Table 2. Bandgap of some solids
Material	$E_g$ (eV)
Ti3Au	0
Ti2S	0
LaTiO3	0.2
LiCu3TiSe4	1.86
Fe2TiO5	2.2
Ti2AlN	0